Measured properties

compound	value (experimental) [mol% LaC2]
YC2 (I4/mmm): Solubility limit of La on the Y site of YC2: the highest LaC2 content at which Y-rich (Y,La)C2 mixed crystals were seen by X-ray diffraction in carbothermally reduced oxides, with a miscibility gap beyond it, in keeping with a small positive (endothermic) heat of mixing	25